Pr5Si3 is a metal (Eg = 0 eV).

Take the band gap of Pr3WO6Cl3 to be 3.34 eV.

BaPrCuS3 possesses a band gap of 2.1 eV.

The band gap of praseodymium is 0 eV, as it is metallic.

For PrRu4As12, the band gap is zero.

Pm is a metallic conductor, and has no band gap.

CaPd2Ge2 is metallic, so its band gap is 0 eV.

The band gap of Pd5Te is 0 eV, as it is metallic.

Palladium monotelluride (PdTe) is a metal, with no band gap.

For UPd2Si2, the band gap is zero.